| Material | Energy gap (eV) |
|---|---|
| RuGa2 | 0.42 |
| GaSe0.32Te0.68 | 1.77 |
| Na2Ga2GeS6 | 3.29 |
| BaGa2SiS6 | 3.75 |
| MgGa2Se4 (I-4) | 2.96 |
| KGaGeSe4 | 2.32 |